Experimental results

| compound | elastic constant C33 [GPa], experimental |
|---|---|
| GaPO4 (P3121) | 103.9 |
| Ti3Al (P63/mmc) | 225.1 |
| CsP(HO2)2 (P21/m) | 65.45 |
| GdScO3 (Pnma) | 294 |